Table 5. Band gap of some solids
Material	Eg (eV)
BaTeO₃ (P21/m)	3.7
NbO₂F	3.2
LiNb0.25Ta0.75O3	4.18
Y₄S₃(Si₂O₇)	3.6